Band-gap energy
- Y3Os4Ge13: 0 eV
- B2OsY: 0 eV
- OsSi: 0.34 eV
- HfOs2: 0 eV
- Cd2Os2O7: 0.08 eV
- Sb2Os: 0.2 eV
- AlOs: 0 eV
- Os4Al13: 0 eV
- OsZr: 0 eV
- BaPtP: 0 eV